Experimental results

- TlClO3 (R3m, powder, 298 K): unit cell (experimental) a = 6.092 Å, c = 8.098 Å
- C13H9BrN2O2S (P21/c, 294 K): unit cell (experimental) 11.37 Å³ per atom
- Mn1.20Pt2.80 (Pm-3m): unit cell (experimental) a = 3.895 Å
- TiOF2 (Pm-3m): unit cell (experimental) a = 3.798 Å
- YCuAl (P-62m, powder, hexagonal ZrNiAl type, 300 K): unit cell (experimental) a = 7.046 Å, c = 4.038 Å
- Tl2GePbS4 (P21/c): unit cell (experimental) 26.58 Å³ per atom
- H4C3N2O (P212121, 173 K): unit cell (experimental) a = 5.102 Å, b = 8.292 Å, c = 9.306 Å, 9.84 Å³ per atom
- CoH3(CN)6 (P-31m, powder, 8 K): unit cell (experimental) a = 6.412 Å, c = 5.718 Å
- Sr2La(FeO3)3 (R-3c, 300 K): unit cell (experimental) a = 5.482 Å, c = 13.405 Å
- C6H4S4 (P21/c, 290 K): unit cell (experimental) a = 7.352 Å, b = 4.018 Å, c = 13.901 Å
- YSi3Ni (Amm2): unit cell (experimental) a = 4.01 Å, b = 3.947 Å, c = 20.958 Å, 16.59 Å³ per atom
- LaBaNiTaO6 (Fm-3m): unit cell (experimental) a = 8.024 Å
- K3Al2Si4O13 (P21): unit cell (experimental) 14.91 Å³ per atom
- C7H6N6O2 (P-1, 295 K): unit cell (experimental) 10.58 Å³ per atom
- LaNi4Mn (P6/mmm, 295 K): unit cell (experimental) a = 5.094 Å, c = 4.07 Å
- Ti3Au (Pm-3n): unit cell (experimental) a = 5.096 Å, 16.54 Å³ per atom